The valence and conduction bands of Cu3O4V are separated by approximately 1.17 eV.

Copper selenophosphate (Cu3PSe4)'s forbidden gap is around 1.35 eV.